According to lab measurements, SrCl2O8 (Pbca, 298 K) has a unit cell of a = 9.376 Å, b = 14.182 Å, c = 9.789 Å, 14.79 Å³ per atom.